Experimental results

## CaTiO3 (I4/mcm, 295 K): Approximate Sr fraction x in Ca1-xSrxTiO3 above which the room-temperature structure is tetragonal I4/mcm rather than orthorhombic
Experimental results
value: 0.67 Sr fraction x